KZrCuS3 is a semiconductor with a band gap of about 1.4 eV. BiS2's band gap is about 1.1 eV. Cs2HgSn3S8 exhibits a band gap of around 2.72 eV. Ag3AsS3's band gap is 2.0 eV. The band gap of AgTlS2 (1.1 eV) is narrower than that of SrGe2O3S2 (3.73 eV).